For Fe5Si3, the band gap is zero.

The valence and conduction bands of FeGa2.724Al0.276 are separated by 0.42 eV.

It takes 1.0 eV to lift an electron across the band gap of Fe2Mo3O8.

Lu0.5Sc0.5FeO3's band gap is about 1.75 eV.